Table 1. Band gap of some solids
Material	Eg (eV)
CH4N2O	6.18
C10H4N4S4	2.61
C26H16	1.4
K2HC3N3O3	4.94
C4H4N6O5	2.45
YNi2B2C	0
EuC4O4	2.64
C10H8	5.0
Na3C3N3O3	5.06
Ga2Mo2C	0